Experimental results

## CaCl2O4 (Ccce, 293 K)
Measured results
unit cell: a = 5.743 Å, b = 12.6 Å, c = 5.74 Å, 14.84 Å³ per atom